C20H6F12N2S2 has a 2.91 eV bandgap.

Titanium(II) hydride is metallic, so its bandgap is 0 eV.